LaAgSb2 is a metallic conductor, and has no band gap. The band gap of LaRu2 is 0 eV, as it is metallic. LaAl3Pd2 has no band gap: it is a metal. What is the band gap of LaZn11? It has none, as it is a metal. LaNi2Cu3 is a metal ($E_g$ = 0 eV). $E_g$(La2MoO6) = 3.65 eV.